AgIO₃ possesses a bandgap of 3.4 eV. AgAlSe₂ ($E_g$ = 2.55 eV) is a semiconductor. With a bandgap of 1.88 eV, Ag₂BaSnS₄ is a semiconductor. Ba₃In₂Ag₂Se₂O₅ is characterized by a bandgap of approximately 1.44 eV.